formula, source, value [kbar]
"PbF2 (Fm-3m, 295 K): Approximate pressure at which cubic fluorite β-PbF2 transforms to orthorhombic Pnma α-PbF2 on compression at room temperature; the α phase is retained on release to ambient pressure", measured, 4
"CuI (F-43m, powder, rhombohedral to tetragonal): onset of rhombohedral to tetragonal transition; complete at 41 kbar", measured, 39
"HgS (F-43m, powder, 923 K): Pressure at which zinc-blende HgS with 2.8% of the Hg replaced by Co turns into the cinnabar phase on loading at 650 degC", measured, 17